Values from experiment

Experiments find that Er2CuTe2S2O14 (P-1, 298 K) has a unit cell of 13.23 Å³ per atom.